## Ne (Fm-3m)
Lab-measured results
Debye temperature: 74.6 K

## Re (P63/mmc)
Lab-measured results
Debye temperature: 416 K

## HfNbZr (Im-3m, calorimetric)
Lab-measured results
Debye temperature: 175 K

## YRu3Si2 (P63/m, ceramic, hexagonal, LaRu3Si2-type distorted kagome, calorimetric)
Lab-measured results
Debye temperature: 460 K